Bi0.6Dy0.4VO4 ($E_g$ = 2.62 eV) is a semiconductor. Bi₄O₅I₂ is a semiconductor whose band gap is 2.18 eV.